Laboratory data

Measurements on Ti5AlSn2 (I4/mcm, powder) yield a unit cell of a = 10.56 Å, c = 5.26 Å.
Measurements on V0.6Mo0.4O2 (P42/mnm, tetragonal rutile-type (average structure), 300 K) yield a unit cell of a = 4.65 Å, c = 2.86 Å.
Measurements on Fe2.92GeTe2 (P63/mmc, 295 K) yield a unit cell of a = 4 Å, c = 16.32 Å.
Measurements on Tm2Ni1.78In (P4/mbm, 1.6 K) yield a unit cell of a = 7.29 Å, c = 3.57 Å.
Measurements on ErInPd2 (Fm-3m) yield a unit cell of a = 6.68 Å, 18.6 Å³ per atom.
Measurements on SrMo0.9Ru0.1O4 (I41/a) yield a unit cell of a = 5.4 Å, c = 12.04 Å.
Measurements on NaAgIn2GeS6 (Cc, 293 K) yield a unit cell of c = 12.18 Å.
Measurements on LaSc3B4O12 (Cc) yield a unit cell of 11.1 Å³ per atom.
By experiment, one obtains for PrZn (Pm-3m) a unit cell of a = 3.69 Å, 25.2 Å³ per atom.
By experiment, one obtains for CuFe0.9878Mn0.0122O2 (R-3m, 3-layer polytype) a unit cell of a = 3.04 Å, c = 17.17 Å.
By experiment, one obtains for PbBrF (P4/nmm) a unit cell of a = 4.18 Å, c = 7.59 Å.
By experiment, one obtains for Ge2Bi2Te5 (P-3m1, powder) a unit cell of c = 17.34 Å.
Measurements on Ca2Co12P7 (P-6) yield a unit cell of a = 9.07 Å, c = 3.58 Å, 12.2 Å³ per atom.
Measurements on LuAl2 (Fd-3m) yield a unit cell of a = 7.74 Å.
By experiment, one obtains for FeNbO4 (P2/c, powder, monoclinic, ordered wolframite type, 300 K) a unit cell of a = 4.65 Å, b = 5.62 Å, c = 5 Å.
Measurements on Cs2OsBr6 (Fm-3m, 250 K) yield a unit cell of a = 10.65 Å.